Table 6. Band gap of some solids
Material	Eg (eV)
CaZn2N2	1.9
copper nitride (Cu3N)	1.75